titanium aluminum carbide 312 (Ti3AlC2)
Band-gap energy: 0 eV

FeC2(SN)2
Band-gap energy: 3.2 eV

CeRh3C
Band-gap energy: 0 eV

tungsten carbide
Band-gap energy: 0 eV